| Material | E_g (eV) |
|---|---|
| CeIrIn5 | 0 |
| CdIn2Se4 (α) | 1.51 |
| Eu3InP3 | 0.5 |
| LiIn(IO3)4 | 4.27 |
| CdAlInS4 | 3.2 |
| LuIn3 | 0 |
| Ga1.4In0.6O3 | 3.98 |
| CeInCu2 | 0 |
| Ga0.85In0.15Se | 1.89 |
| Al0.25Ga0.25In0.5P | 2.25 |